The bandgap is 0 eV for BaHg, 1.03 eV for Hg0.316Cd0.684Se, 1.65 eV for CsHgSbSe3, 2.63 eV for Hg3Te2Cl2, 1.51 eV for K2Hg6S7, 1.79 eV for In1.2Ga0.8HgSe4, 2.74 eV for TlHgCl3, 2.13 eV for Hg3AsSe4I, 0.17 eV for Hg0.8Cd0.2Te and 2.27 eV for Li2HgGeSe4.